Pt2Y3
Band gap: 0 eV

LaPt3P
Band gap: 0 eV

Nb2Pt
Band gap: 0 eV

NpPt3
Band gap: 0 eV

PtTi3
Band gap: 0 eV

Li2PtO3
Band gap: 2.3 eV

GePt
Band gap: 0 eV

Ce3PtIn11
Band gap: 0 eV

PtNb
Band gap: 0 eV

CaPt3P
Band gap: 0 eV